Al(FeB)2 (Cmmm, polycrystal): Low-temperature saturation magnetization of ferromagnetic AlFe2B2, per Fe atom | experimental | value 1 muB per Fe atom
Fe2B (I4/mcm): Measured magnetization of Fe2B in its ferromagnetic ground state (Fe spins parallel), per Fe atom | experimental | value 1.9 muB per Fe atom
Cr (Im-3m): Localized magnetic moment of an Fe atom dissolved in antiferromagnetic Cr, at low temperature, from high-field magnetization | experimental | value 1.5 muB per Fe atom
InAs (F-43m, film, 20 K): Average orbital magnetic moment per Fe atom (positive is parallel to the spin moment) at 20 K in a 5 T field, with 5% of In replaced by Fe | experimental | value 0.22 muB per Fe atom
Cr (Im-3m): Magnetic moment per Fe atom in bcc Cr with 12 and 14 at.% Fe, from magnetization nearly saturated in a pulsed field of 33 T | experimental | value 1.8 muB per Fe atom
Fe (Fm-3m, film, (100) face): Depth-weighted average effective spin moment per Fe atom at room temperature of uncapped fcc Fe(001) films 4.5 to 8 monolayers thick on Co/Cu(001), consistent with a ferromagnetic surface over non-ferromagnetic layers; down from 2.5 muB below 2 monolayers | experimental | value 0.7 muB per Fe atom